Values from experiment

CoSi (P213): EXAFS Debye-Waller factor (mean-square spread of the distance, thermal plus static) of the nearest Co-Co pair at room temperature with 10% of the Si in CoSi replaced by Ge; absolute value, +/-0.2, up from 3.2 in pure CoSi by measurement -> value 3.9 1e-3 A^2
CoSi (P213): EXAFS Debye-Waller factor (mean-square spread of the distance, thermal plus static) of the nearest Co-Co pair at room temperature with 2% of the Si in CoSi replaced by Ge; absolute value, +/-0.2, against 3.2 in pure CoSi by measurement -> value 3.6 1e-3 A^2